Laboratory data

Experiment gives BaMg2Al2N4 (I4/m, 297 K) a unit cell of a = 8.26 Å, c = 3.43 Å.

Experiment gives PrInS2O (P4/nmm, 146 K) a unit cell of a = 4 Å, c = 12.7 Å, 20.3 Å³ per atom.

Experiments find that Mn2NiSn (F-43m) has a unit cell of a = 6.1 Å.

Experiments find that K2CuSCl2O4 (Pnma) has a unit cell of a = 7.73 Å, b = 6.08 Å, c = 16.29 Å, 19.1 Å³ per atom.

Experiments find that KPrSe2O8 (P21/c) has a unit cell of 15.1 Å³ per atom.

Experiment gives K2Mn2(CN)6 (P21/c) a unit cell of b = 7.41 Å.

Experiments find that CuV2O6 (P-1, triclinic) has a unit cell of a = 9.17 Å, b = 3.54 Å, c = 6.48 Å.

Experiments find that MnPH2O5 (C2/c, 4 K) has a unit cell of 9.0 Å³ per atom.